C3H7NO2S is a wide-gap material. Its bandgap is 4.68 eV. Another example is Ba1.812H2.618Br, with a bandgap of 3.1 eV. K2HC3N3O3 (Eg = 4.94 eV) is a wide-gap material. For C2H8CdI2N4S2, Eg = 3.83 eV.